It takes approximately 1.55 eV to lift an electron across the band gap of Sn2SbS1.5Se0.5I3.

HgSb₄S₈ is a semiconductor whose band gap is about 1.68 eV.

Silver antimony disulfide is a semiconductor with a band gap of 1.72 eV.

NaSbSe₂ has a wider band gap (1.3 eV) than antimony triselenide (1.2 eV).

For CaFe₄Sb₁₂, the band gap is zero.

Ca6Sb0.94Bi1.06N2 is a semiconductor with a band gap of about 1.1 eV.

With a band gap of around 0.64 eV, Ga0.938In0.062As0.059Sb0.941 is a semiconductor.

$E_g$(EuZn₂Sb₂) = 0.45 eV.

NaSbTe₂'s band gap is about 0.47 eV.